The forbidden gap is 2.8 eV for trimagnesium dinitride, 1.3 eV for Cu(NCS)2, 1.5 eV for copper tantalum nitride (CuTaN2) and 0 eV for ThNiAsN.